NaSc(SeO3)2
Band gap: 5.5 eV

ScCu
Band gap: 0 eV